Table 9. Band gap of some solids
Material	$E_g$ (eV)
Pr3WO6Cl3	3.34
NaFe(WO4)2	2.3